| Crystal | $E_g$ (eV) |
|---|---|
| CoLa3 | 0 |
| SrCo2Al9 | 0 |
| CoSn3 | 0 |
| CoSb2 | 0.17 |
| Ba2CoWO6 | 2.46 |
| CoBi | 0 |